| Material | Band gap (eV) |
|---|---|
| ruthenium diantimonide | 0.3 |
| Ga0.878In0.122As0.113Sb0.887 | 0.58 |